CuPb13Sb7S24
Band gap: 1.44 eV

LaAuSb2
Band gap: 0 eV

FeSb2Te
Band gap: 0.27 eV

PbSb
Band gap: 0 eV

SbTaO4
Band gap: 3.7 eV

Sb4Br2O5
Band gap: 3.4 eV